Take the band gap of Ce2TeO2 to be about 2.1 eV.

Zinc orthogermanate's band gap is approximately 4.68 eV.

With a band gap of 2.6 eV, In2O3(ZnO)3 is a semiconductor.

The band gap of Pr3WO6Cl3 is around 3.34 eV.

Going from calcium iridate to strontium nickel tungstate (Sr2NiWO6), the band gap rises from 0.34 eV to 3.17 eV.

$E_g$(Cd(SbO3)2) = 3.48 eV.

It takes 0.12 eV to lift an electron across the band gap of hexavanadium tridecaoxide.

Another example is YGG, with a band gap of about 6.6 eV.

For Pb2V3Se5O18, the band gap is 3.14 eV.